The accepted value for the energy gap of Eu2O3 is around 4.3 eV.

Eu(CdSb)2 possesses an energy gap of 0.52 eV.

The conduction band of EuMn2P2 lies approximately 0.68 eV above its valence band.

EuIr2 is a metallic conductor, and has no energy gap.

Eu(CdP)2 is known to have an energy gap of about 1.23 eV.

EuC4O4 exhibits an energy gap of around 2.64 eV.

EuRhIn is a metallic conductor, and has no energy gap.

Consider RbEuAsS3, which has an energy gap of around 2.0 eV.

For EuNi2P4, the energy gap is zero.

The accepted value for the energy gap of EuSe is 1.8 eV.